formula & method & longitudinal speed of sound [km/s] \\
\hline
KI (Fm-3m) & experiment & 2.623 \\
Mg3Bi2 (P-3m1, polycrystal) & experiment & 3.12 \\
Ta (Im-3m, polycrystal) & experiment & 4.19 \\
AgGaTe2 (I-42d) & experiment & 2.99 \\
Ni (Fm-3m, polycrystal) & experiment & 5.79 \\
Cr (Im-3m, polycrystal, 293 K) & experiment & 6.608 \\
Cu2NiHf3S8 (Fd-3m, ceramic, 95% dense, thiospinel, 298 K) & experiment & 3.712 \\
SiO2 (P42/mnm, polycrystal) & experiment & 11.78 \\
CaMg(CO3)2 (R-3) & experiment & 7.34 \\
Au (Fm-3m, polycrystal, 295 K) & experiment & 3.24 \\
Ti0.73Nb0.27 (Im-3m, beta (bcc)) & experiment & 5.315 \\
Cr2Se3 (R-3) & experiment & 4.1 \\
Ga6Te10Pb (P3121, polycrystal, 98% dense, 298 K) & experiment & 2.633 \\
Li (Im-3m, polycrystal, 295 K) & experiment & 5.27 \\
Ca5Al2Sb6 (Pbam, polycrystal, 300 K) & experiment & 4.1 \\
Fe2O3 (R-3c, ceramic, corundum) & experiment & 7.901 \\
PbGa6Te10 (P3121, polycrystal) & experiment & 2.659 \\
Cu0.4Ag0.6InTe2 (I-42d, 295 K) & experiment & 3.395 \\
Na2Ga6Te10 (R32, ceramic, 95% dense, filled beta-Mn type, Na2Ga6Te10 type, 298 K) & experiment & 2.799 \\
LuNi0.96Co0.04Sb (F-43m, 295 K) & experiment & 4.577 \\
YAlO3 (Pnma, at room temperature, from the elastic moduli and density) & experiment & 8.13 \\
NaCl (Fm-3m, 295 K) & experiment & 4.536 \\
Fe2SiO4 (Fd-3m, polycrystal) & experiment & 8.05 \\
Ce (Fm-3m, polycrystal) & experiment & 2.295 \\
PbGa6Te10 (P3221, ceramic, 98% dense, alpha, trigonal filled beta-Mn type, 298 K) & experiment & 2.659 \\
MgSiO3 (Pnma) & experiment & 11.03 \\
RbI (Fm-3m, at 298 K) & experiment & 2.25 \\
LiCoO2 (R-3m, roughly, at 95% of full density, by pulse-echo ultrasound, on a textured polycrystal) & experiment & 6.96 \\